Gd2TiZnO6
Band gap: 3.8 eV

TiB2
Band gap: 0 eV

Rb1.56Ni0.78Ti7.22O16
Band gap: 2.45 eV

RuTi
Band gap: 0 eV

TiOF2
Band gap: 2.97 eV

Ti3Co
Band gap: 0 eV

IrTi
Band gap: 0 eV

CoTiO3
Band gap: 2.25 eV

Gd2Ti2O7
Band gap: 3.5 eV

Ti0.625Mo0.375
Band gap: 0 eV